For Li2SrGeS4, Eg = 3.75 eV. The conduction band of Tl2GeSe3 lies 1.7 eV above its valence band. La4Ge3S6O6's gap is 3.67 eV. GeS0.15Se0.85 is a semiconductor. Its gap is approximately 1.21 eV.